GeO2 (P42/mnm, in the basal plane): Static (1 kHz, stress-free) absolute permittivity perpendicular to c of the alpha-quartz-type (P3221) phase of GeO2 at room temperature; the value of that phase itself, not a difference from rutile (uncertainty 5 pF/m; vacuum is 8.854 pF/m) by measurement -> value 61 pF/m